It takes approximately 1.9 eV to lift an electron across the band gap of zinc iron oxide (ZnFe2O4). CeFe2Al10 is characterized by a band gap of approximately 0.06 eV. LaFe2As2 is metallic, so its band gap is 0 eV. What is the band gap of LaFeSiH? It has none, as it is a metal. Fe0.17ZrSe2 is a narrow-gap material. Its band gap is around 0.43 eV. Lu2Fe3Si5 is metallic, so its band gap is 0 eV. What is the band gap of BaFe4As12? It has none, as it is a metal. SrRbFe4As4 is a metal (E_g = 0 eV). How wide is the band gap in potassium iron disulfide? It's 0.35 eV. FeNiSb6 has a band gap of about 0.16 eV.